Experimental results

BAs (F-43m, 295 K): Room-temperature thermal conductivity of a high-purity BAs crystal, which stays constant at about this value (no rise or fall within the ~15% uncertainty) as pressure goes from 0 to 30 GPa by measurement -> value 1000 W/(m K)
SiO2 (P42/mnm, 295 K): Room-temperature lattice thermal conductivity of aluminous stishovite (5 wt% Al2O3) compressed to about 22 GPa, the onset of its transition to the CaCl2-type phase; it falls slightly with pressure from 24 W/(m K) at ambient pressure (systematic uncertainty about 15%) by measurement -> value 20 W/(m K)